Band-gap energy
- Y₄Ti(SeO)₄: 0.32 eV
- Ti0.96Cu0.04O2: 3.06 eV